Forbidden gap
- Li2CoSnS4: 2.42 eV
- LiMgBi: 0.4 eV
- lithium triniobate (LiNb3O8): 3.71 eV
- lithium peroxide (Li2O2): 3.0 eV
- LiNb0.55Ta0.45O3: 3.97 eV
- CsLi0.2W1.8O6: 3.5 eV